Eg(KEuPSe4) = 1.88 eV.

Eu2CuO4 is known to have a bandgap of around 1.7 eV.

Take the bandgap of EuCdGeS4 to be 2.5 eV.

Er3GaS6's bandgap is about 3.08 eV.

Er has a bandgap of 0 eV. It is a metal.

ErNi0.96Sb has a 0.1 eV bandgap.